RbTb2CuSe4 has a 1.62 eV band gap.

Another example is Rb2Cd(SeO3)2, with a band gap of about 4.75 eV.

Rubidium (Rb) has a band gap of 0 eV. It is a metal.

Rb2Sn2S8 exhibits a band gap of around 2.16 eV.

For Rb4CuSb2Cl12, Eg = 0.9 eV.

RbOs2O6 is a metal, with no band gap.